Laboratory data

AgGaGe5Se12 (Fdd2, at 1064.2 nm) | experimental | birefringence 0.15
SiC (R3m, 15-layer polytype, at 584 nm) | experimental | birefringence 0.047